For InSe, the energy gap is about 1.25 eV.

HfS1.2Se0.8 is characterized by an energy gap of approximately 1.66 eV.

Pb₄SeBr₆ is a semiconductor. Its energy gap is 1.6 eV.

La₂PbSe₄ is characterized by an energy gap of 1.26 eV.